Ti₇₅Nb₂₅
Band gap: 0 eV

Ti₅Ge₃
Band gap: 0 eV

Ti₂Te₂P
Band gap: 0 eV

potassium tetratitanate (K₂Ti₄O₉)
Band gap: 3.54 eV